Measured properties

AlVFe2 (Fm-3m, polycrystal): Curie temperature (paramagnetic to ferromagnetic-like order on cooling) of Fe2VAl with half of its Fe atoms replaced by Mn, FeMnVAl by measurement -> value 213 K
WC (P-6m2): Temperature of the isochronal annealing stage attributed to carbon vacancies annealing out of hexagonal WC, presumably by long-range migration (a recovery temperature, not a formation energy) by measurement -> value 800 K
VCl3 (R-3, film, 1 layer): Néel temperature (canted antiferromagnetic order) of a single VCl3 layer on NbSe2, lower than the 20 K quoted for bulk VCl3 by measurement -> value 16 K
Hf (P63/mmc): Temperature of the hcp (alpha) to bcc (beta) transition at ambient pressure in Hf with 50% of its atoms replaced by Ti (uncertainty 31 K) by measurement -> value 1203 K
Co2Si (Pnma, nanostructure): Curie temperature below which single-crystal Co2Si nanowires order ferromagnetically (a value for nanowires, not for the bulk crystal) by measurement -> value 160 K
CaSi2 (R-3m): Superconducting transition temperature at ambient pressure of CaSi2 in the tetragonal alpha-ThSi2-type (I41/amd) structure; the ordinary R-3m form does not superconduct at ambient pressure by measurement -> value 1.56 K
Fe (Im-3m): Ferromagnetic Curie temperature of disordered bcc (A2) iron with 10 at.% Al; it falls as Al is added by measurement -> value 1018 K
Fe4N (Pm-3m, powder): Curie temperature of Fe4N, below which the Fe spins order ferromagnetically (parallel) by measurement -> value 767 K
CrAgSe2 (R3m): Néel temperature, below which the Cr spins order antiferromagnetically (nearly ferromagnetic planes with a long-period in-plane cycloid, alternating in sign from plane to plane along c) by measurement -> value 32 K
Fe2O3 (R-3c, nanostructure): Morin transition temperature (antiferromagnetic below, weakly ferromagnetic above) of hematite nanocrystallites with 1 wt% Ni, down from 257 K without Ni by measurement -> value 245 K
MnPt3 (Pm-3m): Ferromagnetic Curie temperature (±20 K) of ordered Pt-rich Mn0.86Pt3.14, in which excess Pt replaces 14% of the Mn (Pt-on-Mn antisites); the Curie temperature falls as the Mn sublattice is diluted by measurement -> value 335 K
BaTiO3 (Amm2, powder): Temperature of the ferroelectric rhombohedral to ferroelectric orthorhombic (Amm2) transition of BaTiO3 with 35% of Ba replaced by Sr; it falls as Sr is added by measurement -> value 174 K